E_g(Rb2HC3N3O3) = 4.96 eV.

For Ti0.95Sb0.05O2, E_g = 3.1 eV.